K6CdTe4
Gap: 2.51 eV

Nb3Te
Gap: 0 eV

ZnTe
Gap: 2.26 eV

Tl2InGaTe4
Gap: 0.88 eV